Cu1.97Zn0.98Ge0.09Si0.93Se4 is a semiconductor whose bandgap is about 2.04 eV.

For CuS2, the bandgap is zero.